ScV0.6P0.4O4
Band gap: 3.2 eV

LaZn3P3
Band gap: 0.4 eV